| Material | Bandgap (eV) |
|---|---|
| Cd(LuS2)2 | 2.5 |
| Ba8Sn4S15 | 2.31 |
| tin(IV) sulfide | 2.2 |
| BaBiBS4 | 2.34 |